KHgAs
Band gap: 0.14 eV

K₃Li₂Nb₅O₁₅
Band gap: 3.2 eV

K₂SrTa₂O₇
Band gap: 3.8 eV

KSc(SeO₃)₂
Band gap: 5.4 eV

potassium pentadecaphosphide
Band gap: 1.8 eV

KPb₂C₂O₆F
Band gap: 3.9 eV